Ru2Th is metallic, so its forbidden gap is 0 eV. LuRuB2 is a metal ($E_g$ = 0 eV). CeRu2Ge2 has no forbidden gap: it is a metal. Take the forbidden gap of RuGe to be around 0.15 eV. LaRu4P12 has a forbidden gap of 0 eV. It is a metal. Ruthenium diboride (RuB2) is a metallic conductor, and has no forbidden gap.